Measured properties

[experimental] YbCdCu4 (F-43m): unit cell = a = 7.135 Å
[experimental] NaLaSe2 (R-3m, powder): unit cell = a = 4.35 Å, c = 20.808 Å
[experimental] Na2CaP2H16S6O8 (C2/c, 223 K): unit cell = 12.41 Å³ per atom
[experimental] ThPd (Pnma): unit cell = a = 7.249 Å, b = 4.571 Å, c = 5.856 Å, 24.25 Å³ per atom
[experimental] CsGeBr3 (R3m, powder): unit cell = a = 7.905 Å, c = 9.976 Å
[experimental] SiO2.051H0.102 (P42/mnm, 4-layer polytype): unit cell = a = 4.189 Å, c = 2.665 Å
[experimental] C13H8O (P21/c, 296 K): unit cell = 10.26 Å³ per atom
[experimental] Ga2Au7 (P-62m): unit cell = a = 7.724 Å, c = 8.751 Å, 16.75 Å³ per atom
[experimental] H4PbC4O4 (P21/c, 291 K): unit cell = 10.92 Å³ per atom
[experimental] NaHF2 (R-3m): unit cell = a = 3.514 Å, c = 14.266 Å, 12.71 Å³ per atom
[experimental] H3CO3 (P21/c, 100 K): unit cell = 8.75 Å³ per atom
[experimental] InI3 (R-3, powder, 300 K): unit cell = a = 7.217 Å, c = 20.476 Å
[experimental] CoN (F-43m, film): unit cell = a = 4.33 Å
[experimental] HoB7Mo3 (Pnma): unit cell = a = 11.014 Å, b = 3.1 Å, c = 12.84 Å, 9.96 Å³ per atom
[experimental] ErHSe (P-6m2): unit cell = c = 3.864 Å
[experimental] Ag2C2O3N5H8S2Cl (P-1, 173 K): unit cell = 12.23 Å³ per atom
[experimental] SmScO3 (Pnma): unit cell = a = 5.758 Å, b = 7.975 Å, c = 5.531 Å
[experimental] C5Cl4 (P21/c, 100 K): unit cell = 17.53 Å³ per atom
[experimental] C3H3Br (P-1, 154 K): unit cell = 11.95 Å³ per atom
[experimental] Hf2Cu (I4/mmm, powder): unit cell = a = 3.17 Å, c = 11.133 Å
[experimental] HfPd2In (Fm-3m, polycrystal): unit cell = a = 6.53 Å
[experimental] LiMgP (F-43m, powder, cubic MgAgAs type (C1b, half-Heusler)): unit cell = a = 6.01 Å
[experimental] KLi4NbO5 (P-1): unit cell = a = 8.169 Å, b = 5.922 Å, c = 5.897 Å
[experimental] PrMnAsO (P4/nmm): unit cell = a = 4.067 Å, c = 8.919 Å